[experimental] Xe (P63/mmc, film, 26 K): unit cell = c = 7.09 Å
[experimental] MgSO4 (Pnma, 4 K): unit cell = a = 8.58 Å, b = 6.67 Å, c = 4.73 Å, 11.3 Å³ per atom
[experimental] CaB2H10O9 (P-1): unit cell = 8.1 Å³ per atom
[experimental] Sr2Zn2As3 (C2/m, 173 K): unit cell = 23.9 Å³ per atom
[experimental] C4H10Cl2N10Zn (C2/c, 120 K): unit cell = a = 13.36 Å, b = 9.69 Å, c = 11 Å
[experimental] SrY2O4 (Pnma): unit cell = a = 10.08 Å, b = 3.4 Å, c = 11.91 Å, 14.6 Å³ per atom
[experimental] CoMnCrAl (Fm-3m, 295 K): unit cell = a = 5.76 Å
[experimental] H9WS4N3 (Pnma, 298 K): unit cell = a = 10.54 Å, b = 7.08 Å, c = 11.76 Å, 12.9 Å³ per atom
[experimental] MoF5 (C2/m, powder, 293 K): unit cell = a = 9.65 Å, b = 14.25 Å, c = 5.31 Å
[experimental] Ca0.99Mg0.01TiO3 (Pnma): unit cell = c = 5.38 Å
[experimental] Zr4Rh2N (Fd-3m, powder): unit cell = a = 12.34 Å
[experimental] Ca0.2La1.25Ba1.55Cu3O7.1 (P4/mmm, tetragonal 123-type cuprate): unit cell = a = 3.9 Å, c = 11.73 Å
[experimental] Fe4Co3Ni3 (Fm-3m): unit cell = a = 3.59 Å
[experimental] K8ZrMo6O24 (P21/c): unit cell = 17.8 Å³ per atom
[experimental] C8H7BF4O2Si (P-1, 100 K): unit cell = 11.6 Å³ per atom
[experimental] Nd4CdPt (F-43m, powder): unit cell = a = 14.01 Å